KSnAsS5 is characterized by a gap of 2.11 eV. K2Hg3Sn2S8's gap is 2.4 eV. Potassium pentadecaphosphide's gap is about 1.8 eV. Take the gap of K2ZnSe2 to be about 3.4 eV. The accepted value for the gap of KPAuSe3 is about 1.93 eV. K2Hg6S7 is characterized by a gap of around 1.51 eV. For potassium tetrachloropalladate, the gap is about 1.83 eV. The valence and conduction bands of K2Cu2ThS4 are separated by 2.17 eV. Potassium calcium fluoride is an insulator with a gap of around 10.86 eV. Consider K7NbAs4, which has a gap of 1.8 eV.